Some typical values of the band gap are 2.77 eV for Cs2BiAgCl6, 2.76 eV for AgZnPS4, 2.45 eV for AgBr0.75I0.25, 2.95 eV for silver aluminium oxide (AgAlO2), 1.8 eV for AgIn5S8, 2.12 eV for Ag2BaGeS4, 1.8 eV for silver chromate (Ag2CrO4), 4.0 eV for AgCNO, 3.9 eV for Ag2Ta4O11 and 0 eV for Ag3Sb.